The accepted value for the forbidden gap of Fe₂TiO₅ is 2.2 eV.

CeFe₂Ge₂ has a forbidden gap of 0 eV. It is a metal.

PbFe0.5Nb0.5O3 is known to have a forbidden gap of approximately 2.67 eV.

LiFeP₂O₇ is characterized by a forbidden gap of around 2.58 eV.